Some typical values of the forbidden gap are 0 eV for Rh7B3, 0 eV for ThOs3B2, 0.35 eV for BaGa2Sb2, 1.46 eV for BaCd2P2, 3.1 eV for BaSnO3 and 2.8 eV for Ba3Sc1.5In0.5O5Cu2S2.